formula & method & band gap [eV] \\
\hline
TlPb2Br0.5I4.5 (I4/mcm, optical absorption edge, 295 K) & experiment & 2.39 \\
Cu0.59Ga0.575Ge0.42S2 (I-42d, diffuse reflectance, 295 K) & experiment & 2.41 \\